Values from experiment

[measured] K2Ag4S3 (C2/m, powder): unit cell = a = 17.36 Å, b = 4.3 Å, c = 11.6 Å
[measured] AlTaO4 (P42/mnm): unit cell = a = 4.61 Å
[measured] ZrTl2PbSe4 (C2/c, 296 K): unit cell = a = 15.91 Å, b = 8.47 Å, c = 7.02 Å
[measured] Ba2Na3B6O12F (P63/m, 296 K): unit cell = a = 7.35 Å, c = 12.64 Å, 12.3 Å³ per atom
[measured] ThGe (Fm-3m): unit cell = a = 6.03 Å, 27.4 Å³ per atom
[measured] CaGaBO4 (Ccc2): unit cell = a = 8.29 Å, b = 15.47 Å, c = 5.84 Å, 13.4 Å³ per atom
[measured] VMo (Im-3m): unit cell = a = 3.09 Å
[measured] Nb3Pt0.95Rh0.05 (Pm-3n): unit cell = a = 5.16 Å
[measured] ErH3O3 (P63/m): unit cell = a = 6.24 Å, c = 3.53 Å, 8.5 Å³ per atom
[measured] Sr3ScNiO6 (R-3c, powder): unit cell = a = 9.66 Å, c = 10.85 Å
[measured] Fe3B (Pnma, polycrystal): unit cell = a = 5.43 Å, b = 6.66 Å, c = 4.45 Å
[measured] C9H7BrCuN3O2 (P-1, 298 K): unit cell = 11.3 Å³ per atom
[measured] Na2MgSiO4 (Pc): unit cell = 12.6 Å³ per atom
[measured] ZrCoGa (P63/mmc): unit cell = c = 8.19 Å
[measured] Mg2SiIr5B2 (P4/mbm): unit cell = a = 9.32 Å, c = 2.89 Å
[measured] BiSbTe2 (P-3m1): unit cell = a = 4.33 Å, c = 23.95 Å